The accepted value for the forbidden gap of Cs2FeP2Se6 is 2.02 eV. The accepted value for the forbidden gap of CuPS3 is 2.2 eV.